| Crystal | Bandgap (eV) |
|---|---|
| Zn4In2S7 | 2.79 |
| AgAsS2 | 2.08 |